Reported measurements

| formula | resistivity [μΩ cm], experimental |
|---|---|
| PdCoO2 (R-3m, delafossite 3R, in the basal plane, 295 K) | 3.1 |
| In (I4/mmm, 293 K) | 8.37 |
| Ti2In5 (P4/mbm, 295 K) | 50 |
| Hf5Ge3 (P63/mcm, polycrystal, 293 K) | 190 |
| YbBiPt (F-43m, 290 K) | 350 |
| Sr(FeAs)2 (I4/mmm, in the basal plane, 295 K) | 430 |
| YNi2 (F-43m, polycrystal, 300 K) | 123.2 |
| DyNi2B2C (I4/mmm, in the basal plane, 295 K) | 41.6 |
| LuNi2B2C (I4/mmm, 300 K) | 36 |
| CoSi2 (Fm-3m, film, 300 K) | 17 |
| NbP (I41md, non-centrosymmetric tetragonal, 300 K) | 33 |
| EuCuAs (P63/mmc, hexagonal BeZrSi-type, in the basal plane, 300 K) | 900 |
| LiAl (Fd-3m, 295 K) | 27 |
| Ho (P63/mmc, along c, 295 K) | 60.5 |
| UIr2 (Fd-3m, polycrystal, 300 K) | 122 |
| Ti3GaO (Cmcm, along c, 300 K) | 160 |
| Sm (R-3m, polycrystal, 295 K) | 94 |
| Zn (P63/mmc, along c, 273 K) | 5.589 |
| Sn (I41/amd, in the basal plane, at 273 K, on a single crystal) | 9.01 |
| SrV0.5Mo0.5O3 (Pm-3m, 20 nm, 300 K) | 32 |
| PdTe2 (P-3m1, 295 K) | 23 |
| YFe2Ge2 (I4/mmm, 300 K) | 190 |
| PrOs4Sb12 (Im-3, 300 K) | 155 |
| PdCoO2 (R-3m, delafossite, in the basal plane, 300 K) | 2.6 |